Ta₇Fe₃B₈ is a metal (Eg = 0 eV).

Lanthanum platinum borocarbide (LaPt₂B₂C) has no bandgap: it is a metal.